| Crystal | E_g (eV) |
|---|---|
| La3Ga5.5Nb0.5O14 | 3.95 |
| Sr2MnGe2O7 | 3.5 |
| Sr3Fe2Cl2O5 | 2.2 |
| sodium manganese phosphate | 5.18 |
| indium digermanate | 4.43 |
| ThSeO | 1.65 |
| lithium ditungstate | 4.03 |
| tristrontium magnesium disilicate | 5.96 |
| lithium magnesium germanate (Li2MgGeO4) | 5.47 |
| CsHf0.5W1.5O6 | 3.5 |